Some typical values of the band gap are 2.83 eV for Cd0.5Ca0.5O and 2.3 eV for CaSnN2.